{"formula": "SrMoO4 (I41/a)", "source": "measured", "unit cell": "a = 5.411 Å, c = 12.056 Å, 14.71 Å³ per atom"}
{"formula": "V2Te2O7F2 (P-1, 293 K)", "source": "measured", "unit cell": "13.18 Å³ per atom"}
{"formula": "Mn0.997Li0.003Te (P63/mmc, 290 K)", "source": "measured", "unit cell": "a = 4.136 Å, c = 6.704 Å"}
{"formula": "CuH14C6N2Cl2 (P212121, 296 K)", "source": "measured", "unit cell": "a = 5.704 Å, b = 6.819 Å, c = 24.823 Å, 9.65 Å³ per atom"}
{"formula": "C4H9O2NS (P-1, 255 K)", "source": "measured", "unit cell": "8.89 Å³ per atom"}
{"formula": "Ba3Cd2Sb4 (C2/m, 120 K)", "source": "measured", "unit cell": "34.31 Å³ per atom"}
{"formula": "H2Ti6O13 (C2/m, powder, 295 K)", "source": "measured", "unit cell": "a = 14.67 Å, b = 3.745 Å, c = 9.259 Å"}
{"formula": "AlFe2B2 (Cmmm, powder, orthorhombic AlFe2B2 type, 300 K)", "source": "measured", "unit cell": "a = 2.926 Å, b = 11.025 Å, c = 2.871 Å"}
{"formula": "Tb4SiBr6 (Pbam, 293 K)", "source": "measured", "unit cell": "a = 13.061 Å, b = 13.859 Å, c = 4.041 Å, 33.25 Å³ per atom"}
{"formula": "C6H11O2N (P21/c, 293 K)", "source": "measured", "unit cell": "8.26 Å³ per atom"}
{"formula": "SnBr4 (P21/c)", "source": "measured", "unit cell": "38.96 Å³ per atom"}
{"formula": "Mg2SnO4 (Fd-3m)", "source": "measured", "unit cell": "a = 8.6 Å"}